Reported measurements

| formula | unit cell, measured |
|---|---|
| V2H6O5F4 (C2/c, 173 K) | 9.77 Å³ per atom |
| Ca3Fe2Si3O12 (Ia-3d) | a = 12.058 Å, 10.96 Å³ per atom |
| Ag4TeSe (P212121) | a = 4.433 Å, b = 7.234 Å, c = 7.968 Å |
| LuFe0.75Mn0.25O3 (P63cm, hexagonal P6_3cm, 200 K) | a = 5.993 Å, c = 11.634 Å |